Ni₃S₂ is a metal, with no band gap. La₂NiGe₃ is a metallic conductor, and has no band gap. CeNi₂Si₂ is a metal, with no band gap. NiAl is a metallic conductor, and has no band gap.